composition	volume change on melting (lab-measured) [%]
Li (Im-3m)	1.6